CuY is a metal, with no bandgap.

What is the bandgap of YB4? It has none, as it is a metal.

YGe is a metal, with no bandgap.

Ba2YGaTe5 is known to have a bandgap of approximately 1.08 eV.

E_g(YInO3) = 3.8 eV.

Pd2YSn is a metal (E_g = 0 eV).